ZrIr₂
Gap: 0 eV

In₃Ir
Gap: 0 eV